YbB6 has an energy gap of 0.3 eV. NaB3P2S10's energy gap is 3.42 eV.